Values from experiment

Researchers measured ReB2 (P63/mmc, a Vickers hardness, under 4.9 N, by micro-indentation, on a polycrystal) and found that its hardness is 29 GPa.